The band gap is 2.97 eV in Sr₂V₂O₇, against 1.86 eV in Sr₂GaO₃CuSe.